The forbidden gap in Zn₄In₂S₇ amounts to around 2.79 eV. What is the forbidden gap of Ni₃S₂? It has none, as it is a metal. The forbidden gap of HoMo₆S₈ is 0 eV, as it is metallic. CuV₂S₄ has a forbidden gap of 0 eV. It is a metal.